For HgBi2S4, E_g = 1.41 eV. E_g(Bi4B2O9) = 3.02 eV. Take the band gap of GdBi2ClO4 to be 2.34 eV. How wide is the band gap in calcium bismuth titanate (CaBi4Ti4O15)? It's around 3.36 eV.